Sr₂CuO₃ is a semiconductor. Its band gap is around 1.5 eV. The conduction band of CuCl lies around 3.4 eV above its valence band. BaCu2Ge0.3Sn0.7Se4 has a 1.57 eV band gap. For YbCuAl, the band gap is zero.